The gap in In3GaAs4 amounts to approximately 0.57 eV.

The accepted value for the gap of Al0.28In1.72Se3 is about 2.0 eV.

LiBa2InS4 is known to have a gap of 3.05 eV.

UAu2In is metallic, so its gap is 0 eV.

InSe and BaIn2Se4 have gaps of 1.25 and 2.62 eV, respectively.